The forbidden gap is 0 eV for TlMo6O17 and 2.5 eV for CsTl0.9Cl3.